| Compound | $E_g$ (eV) |
|---|---|
| CuHgSCl | 1.52 |
| mercury(II) chloride (HgCl2) | 4.4 |
| SiH0.8O0.1Cl0.1 | 2.53 |
| Ca2FeClO3 | 2.19 |
| calcium copper oxychloride (Ca2CuO2Cl2) | 2.04 |
| potassium chloride | 8.5 |